| Crystal | Eg (eV) |
|---|---|
| Ba2La2Zn(WO6)2 | 3.75 |
| BaSe | 3.7 |
| BaGdCuSe3 | 1.96 |
| Ba3SiSe5 | 2.58 |
| Ba2TeO | 2.93 |
| Cu2BaGeS4 | 2.49 |